Laboratory data

In the laboratory, Tl2SnGe3O9 (P-3c1) shows a unit cell of a = 12.35 Å, c = 10.13 Å, 14.9 Å³ per atom.
According to lab measurements, Al0.097Ga0.903As (F-43m, 293 K) has a unit cell of a = 5.65 Å.
In the laboratory, NaH3CPO3 (P21/c, 293 K) shows a unit cell of 11.0 Å³ per atom.
According to lab measurements, CoFeMnSi (F-43m, powder) has a unit cell of a = 5.66 Å.
According to lab measurements, LaAsRh (I41md) has a unit cell of a = 4.19 Å, c = 14.95 Å, 21.8 Å³ per atom.
In the laboratory, Na3AlP2 (Ibam) shows a unit cell of a = 6.76 Å, b = 13.18 Å.
According to lab measurements, Cs3Sb1.58Bi0.42Br9 (P-3m1) has a unit cell of a = 7.91 Å, c = 9.73 Å.
According to lab measurements, KPrO2 (R-3m) has a unit cell of a = 3.64 Å, c = 18.65 Å, 17.8 Å³ per atom.
According to lab measurements, MnGaIr2 (Fm-3m) has a unit cell of a = 6.05 Å.
According to lab measurements, La2MnFeO6 (Pnma) has a unit cell of a = 5.52 Å, b = 7.81 Å, c = 5.53 Å.
According to lab measurements, RbDyS2 (R-3m) has a unit cell of a = 4.06 Å, c = 22.89 Å.
According to lab measurements, Cu3Pd (Pm-3m) has a unit cell of a = 3.69 Å, 12.6 Å³ per atom.
According to lab measurements, BaMn2P2 (I4/mmm) has a unit cell of a = 4.04 Å, c = 13.06 Å, 21.3 Å³ per atom.
In the laboratory, C4H4O7N4 (P212121, 293 K) shows a unit cell of a = 6.72 Å, b = 9.98 Å, c = 11.16 Å, 9.9 Å³ per atom.
In the laboratory, TmFeO3 (Pnma) shows a unit cell of a = 5.58 Å, b = 7.58 Å, c = 5.25 Å, 11.1 Å³ per atom.
In the laboratory, InGaZn2O5 (P63/mmc) shows a unit cell of a = 3.29 Å, c = 22.48 Å.
According to lab measurements, FeGa2.634Al0.366 (P42/mnm) has a unit cell of a = 6.26 Å, c = 6.55 Å.
In the laboratory, FeTi2S4 (C2/m, powder) shows a unit cell of a = 12.94 Å, b = 3.44 Å, c = 5.95 Å.
In the laboratory, FeH4(ClO)2 (C2/m, powder, 298 K) shows a unit cell of a = 7.35 Å, b = 8.56 Å, c = 3.64 Å.
In the laboratory, La2MgIrO6 (P21/c, powder, 300 K) shows a unit cell of a = 5.59 Å, b = 5.62 Å.
According to lab measurements, Hf3Si2 (P4/mbm, powder) has a unit cell of a = 6.98 Å.
According to lab measurements, KMnF4 (P21/c, 293 K) has a unit cell of c = 7.7 Å.
In the laboratory, LaBaCoTaO6 (Fm-3m) shows a unit cell of a = 8.07 Å.
In the laboratory, SrZrN2 (R-3m, powder) shows a unit cell of a = 3.37 Å, c = 17.68 Å.
According to lab measurements, Ba3Al2Cu2F16 (P21) has a unit cell of 13.5 Å³ per atom.
In the laboratory, NaH3SO5 (Cc) shows a unit cell of 10.8 Å³ per atom.
According to lab measurements, SrErCuTe3 (Cmcm, 293 K) has a unit cell of a = 4.33 Å.
In the laboratory, K2Au3 (Immm, 291 K) shows a unit cell of a = 4.88 Å, b = 5.45 Å, c = 10 Å.
According to lab measurements, EuHo2O4 (Pnma, powder) has a unit cell of b = 3.41 Å.
In the laboratory, SrCdSiS4 (Ama2, orthorhombic layered, Ama2 setting, 293 K) shows a unit cell of a = 10.28 Å, b = 10.16 Å, c = 6.37 Å.
In the laboratory, LaBr3 (P63/m) shows a unit cell of a = 7.96 Å, c = 4.51 Å.
In the laboratory, Ag0.706Pd0.294 (Fm-3m, 132 nm) shows a unit cell of a = 4.03 Å.